{"formula": "CdSiP2 (I-42d, 40 K): EPR g value (dimensionless; the free electron's is 2.0023) of the neutral phosphorus vacancy V_P(0), a spin-1/2 donor, in CdSiP2, with the magnetic field along [001], at 40 K under 632.8 nm light", "source": "measured", "value [1]": 2.007}
{"formula": "FeSi (P213, powder, B20, 300 K): pressure derivative of K0T", "source": "measured", "value [1]": 4.75}